## MoSe2 (P63/mmc, 2H, 300 K): A transition, direct at K
Measured results
value: 2.3 meV/kbar

## TiSe2 (P-3m1): Pressure derivative dEg/dP of the band gap of TiSe2 with 30% of Ti replaced by Hf (Hf0.3Ti0.7Se2, gap 104 meV at ambient pressure); negative means the gap narrows under pressure
Measured results
value: -6 meV/kbar

## CsI (Pm-3m, 9 K): Pressure coefficient dE/dP of the second exciton (B, iodine 5p valence band to the d-like conduction band, which crosses below the s-like exciton at about 1 kbar) at 9 K, 0-7 kbar hydrostatic; the bare slope with level repulsion removed by a three-level fit to the measured peaks; negative means the energy falls with pressure
Measured results
value: -11.7 meV/kbar

## CsI (Pm-3m, 9 K): Hydrostatic pressure coefficient dE/dP (not biaxial strain) of exciton B of CsI (5.925 eV, the lower of the doublet from the iodine 5p valence band to the Cs 5d-like conduction band) at 9 K, 0-7 kbar; the uncoupled slope from a three-level anticrossing fit to the measured energies; negative means the energy falls under compression
Measured results
value: -11.7 meV/kbar

## GaAgSe2 (I-42d, 295 K): Hydrostatic pressure coefficient dEg/dP of the direct band gap of chalcopyrite AgGaSe2 at room temperature, from optical absorption (positive: the gap widens under pressure)
Measured results
value: 5.1 meV/kbar

## GeS (Pnma, orthorhombic layered, black-phosphorus type): absorption edge, armchair polarization (E1)
Measured results
value: -6 meV/kbar